{"formula": "P2O5 (R3c)", "source": "measured", "unit cell": "a = 10.2 Å, c = 13.5 Å, 14.48 Å³ per atom"}
{"formula": "NdH8C6SNO9 (P21/c, 293 K)", "source": "measured", "unit cell": "10.99 Å³ per atom"}
{"formula": "Ti0.633Cr0.367C0.974 (Fm-3m)", "source": "measured", "unit cell": "a = 4.247 Å"}
{"formula": "Sb2S2O9 (P41212)", "source": "measured", "unit cell": "a = 6.59 Å, c = 17.04 Å, 14.23 Å³ per atom"}
{"formula": "LaNb2CuClO7 (P4/mmm, powder)", "source": "measured", "unit cell": "a = 3.884 Å, c = 11.736 Å"}
{"formula": "FeNiSi (Pnma, powder)", "source": "measured", "unit cell": "a = 5.007 Å"}
{"formula": "LuAl3 (Pm-3m)", "source": "measured", "unit cell": "a = 4.186 Å"}
{"formula": "LaSbAu (P63/mmc, 295 K)", "source": "measured", "unit cell": "a = 4.638 Å, c = 16.831 Å, 26.13 Å³ per atom"}
{"formula": "K3Sb2Au3 (R-3m)", "source": "measured", "unit cell": "a = 6.198 Å, c = 21.52 Å, 29.83 Å³ per atom"}
{"formula": "Eu2Ge3Au (Fmmm, 293 K)", "source": "measured", "unit cell": "a = 8.577 Å, b = 9.002 Å, c = 14.855 Å, 23.89 Å³ per atom"}
{"formula": "TaSeS (P63/mmc)", "source": "measured", "unit cell": "a = 3.37 Å, c = 12.34 Å"}
{"formula": "C2H4N6O4 (P-1, 153 K)", "source": "measured", "unit cell": "a = 9.28 Å, b = 9.412 Å, c = 9.666 Å"}
{"formula": "BaCoO3 (P63/mmc, powder)", "source": "measured", "unit cell": "a = 5.65 Å, c = 4.75 Å"}
{"formula": "H7C6BrO3 (P212121, 200 K)", "source": "measured", "unit cell": "a = 6.457 Å, b = 8.556 Å, c = 12.527 Å, 10.18 Å³ per atom"}
{"formula": "ZnAu2F8 (P21/c)", "source": "measured", "unit cell": "14.07 Å³ per atom"}
{"formula": "Hf3.75Zr0.25N2.48 (R-3m)", "source": "measured", "unit cell": "c = 31.08 Å"}
{"formula": "Ba0.8La0.2FeO2.80 (Pm-3m)", "source": "measured", "unit cell": "a = 3.985 Å"}
{"formula": "CaNdCrO4 (Cmce, 295 K)", "source": "measured", "unit cell": "a = 5.374 Å"}
{"formula": "K3ScV2O8 (P-3m1, 293 K)", "source": "measured", "unit cell": "a = 5.764 Å, c = 7.475 Å, 15.36 Å³ per atom"}
{"formula": "C6H9O2N3 (P21/c, 293 K)", "source": "measured", "unit cell": "9.33 Å³ per atom"}
{"formula": "NdCrO4 (I41/amd)", "source": "measured", "unit cell": "a = 7.311 Å, c = 6.402 Å, 14.26 Å³ per atom"}
{"formula": "KLa5C2Cl10 (P21/c)", "source": "measured", "unit cell": "26.64 Å³ per atom"}
{"formula": "TiTe2 (P-3m1)", "source": "measured", "unit cell": "a = 3.774 Å, c = 6.539 Å, 26.89 Å³ per atom"}
{"formula": "Bi1.95Sb0.05Se3 (R-3m)", "source": "measured", "unit cell": "c = 28.636 Å"}
{"formula": "Nd2CdNi2 (P4/mbm)", "source": "measured", "unit cell": "a = 7.509 Å, c = 3.783 Å, 21.33 Å³ per atom"}
{"formula": "BaNi2As1.934P0.066 (I4/mmm, 295 K)", "source": "measured", "unit cell": "a = 4.138 Å, c = 11.643 Å"}
{"formula": "Hf0.12Zr0.88Se2 (P-3m1)", "source": "measured", "unit cell": "a = 3.75 Å, c = 6.16 Å"}
{"formula": "LiTaO3 (R3c, powder, 298 K)", "source": "measured", "unit cell": "a = 5.15 Å, c = 13.756 Å"}
{"formula": "RbPSe6 (Pca21, 293 K)", "source": "measured", "unit cell": "a = 11.776 Å, b = 6.858 Å, c = 11.46 Å, 28.92 Å³ per atom"}
{"formula": "Pt(SCl3)2 (P-1)", "source": "measured", "unit cell": "a = 4.339 Å, b = 6.821 Å, c = 8.174 Å"}
{"formula": "CeAu2Ge2 (I4/mmm, powder, 1.5 K)", "source": "measured", "unit cell": "a = 4.367 Å"}
{"formula": "Zr3AlN (Cmcm)", "source": "measured", "unit cell": "a = 3.369 Å, b = 11.498 Å, c = 8.982 Å"}